The accepted value for the gap of iridium disulfide is about 0.9 eV.

Bismuth sulfide bromide (BiSBr) is a semiconductor. Its gap is approximately 1.88 eV.

Lithium orthothiogermanate ($E_g$ = 4.13 eV) is a wide-gap material.

Osmium disulfide (OsS2) exhibits a gap of 2.0 eV.

How wide is the gap in Zr0.8Ti0.2S3? It's 1.65 eV.

AsSBr is characterized by a gap of 2.5 eV.

Another example is CuGaS0.5Se1.5, with a gap of about 1.87 eV.

What is the gap of Na6Cd7S10? It is approximately 2.62 eV.

What is the gap of Li2TeS3? It is 1.95 eV.

The conduction band of plutonium monosulfide lies around 0.24 eV above its valence band.